| Crystal | Band gap (eV) |
|---|---|
| Lu0.5Tb0.5VO4 | 3.0 |
| terbium tantalate (TbTaO4) | 4.0 |